Experimental results

SrAl4 (I4/mmm, surface, (001) face, body-centred tetragonal) by measurement -> work function 3.05 eV
LaB6 (Pm-3m, (100) face, 300 K) by measurement -> work function 2.57 eV
La0.2Sr0.8B6 (Pm-3m) by measurement -> work function 2.691 eV
TiC (Fm-3m, (001) face) by measurement -> work function 3.8 eV
Sm (R-3m, film, 3.4 nm) by measurement -> work function 2.8 eV
CsSnBr3 (Pm-3m, film) by measurement -> work function 4.88 eV
Pd (Fm-3m, (110) face) by measurement -> work function 5.07 eV
Cs2TiBr6 (Fm-3m) by measurement -> work function 3.92 eV
Ru (P63/mmc, (0001) face) by measurement -> work function 5.4 eV
Au (Fm-3m, surface, (111) face, fcc) by measurement -> work function 5.555 eV
LaB6 (Pm-3m, (100) face, 300 K) by measurement -> work function 2.6 eV
Ir (Fm-3m, (321) face) by measurement -> work function 5.4 eV